ZnTa₂O₆ is known to have a band gap of around 4.36 eV. For Ba₂TeO, E_g = 2.93 eV.